Table 4. Band gap of some solids
Material	E_g (eV)
PbTe0.55Se0.35S0.1	0.32
chromium antimony triselenide	0.7